Q: What elastic constant C35 has been measured for CaFe(SiO3)2 (C2/c, 293 K)?
A: 26 GPa.